Reported measurements

compound, source, Vickers hardness [GPa]
"TiAu2 (I4/mmm, polycrystal, load 2.94 N)", experimental, 2.09
Ti2AlN (P63/mmc), experimental, 3.5
"HgTe (F-43m, load 0.98 N)", experimental, 0.216
Pt0.259Rh0.741 (Fm-3m), experimental, 1.16
"MnWO4 (P2/c, (100) face, load 0.98 N)", experimental, 2.88
"CeB6 (Pm-3m, load 0.29 N)", experimental, 30.8
Pt2.996Rh1.004 (Fm-3m), experimental, 0.843
"Tl9TbTe6 (I4/mcm, load 0.196 N)", experimental, 1.1
"TaAl3 (I4/mmm, polycrystal, load 0.49 N)", experimental, 3.63
"ThC0.99 (Fm-3m, load 1.96 N)", experimental, 8.34
"HgSe (F-43m, load 0.98 N)", experimental, 0.275
"SrY2O4 (Pnma, polycrystal, 99% dense, load 9.8 N)", experimental, 9.2
"La2HoNbO7 (Cmcm, 96.2% dense)", experimental, 5.1
"YbB6 (Pm-3m, load 0.98 N)", experimental, 26.1
"Mg2.99Y0.01Sb1.5Bi0.5 (P-3m1, 96% dense, load 9.8 N)", experimental, 0.63
Ag3AuSe2 (I4132), experimental, 0.313